The band gap of LiMgVO4 (3.43 eV) is narrower than that of Ca0.98Mg0.02TiO3 (3.44 eV).